The accepted value for the bandgap of AgGaTe₂ is 1.32 eV.

Cs₂Te possesses a bandgap of approximately 3.3 eV.

CoGeTe (E_g = 0.6 eV) is a semiconductor.

What is the bandgap of Bi₂TeSe₂? It is around 0.25 eV.